Reported measurements

[measured] ZnO (Fm-3m, film): Quadratic coefficient A2 in the long-wavelength refractive index of rocksalt MgxZn1-xO, n = 2.146 - 0.508 x + A2 x^2, fitted for Mg fractions x = 0.68 to 1 (uncertainty 0.01). Positive means the index lies below a straight line in x: value = 0.083 per unit Mg fraction x squared